Ca3Ir4Ge4 is a metal, with no forbidden gap.

MnGe has no forbidden gap: it is a metal.